Table 7. Bandgap of some solids
Material	Eg (eV)
MnPSe3	2.27
C4H19Cs19Hg7N4Se19	2.1